BaIn2Se4 is a semiconductor with a band gap of about 2.62 eV. What is the band gap of BaHg? It has none, as it is a metal. The conduction band of Ba1.764H2.529I lies 3.1 eV above its valence band. How wide is the band gap in BaSnO3? It's 3.1 eV. E_g(BaMg3SiN4) = 4.0 eV. The valence and conduction bands of BaSi2O2N2 are separated by 6.6 eV.